ScV0.1P0.9O4 has a gap of 4.24 eV. What is the gap of Pd3P? It has none, as it is a metal. The gap in ScPO4 amounts to 7.2 eV. Take the gap of NaSnP to be about 0.95 eV. The gap of OsZrP is 0 eV, as it is metallic. Cs2FeP2Se6 exhibits a gap of around 2.02 eV. The gap is 2.9 eV in KSbP2S6, against 0.5 eV in Eu3In2P4. Another example is Li3InP2, with a gap of 1.99 eV. Co(SiP)3 exhibits a gap of 1.46 eV.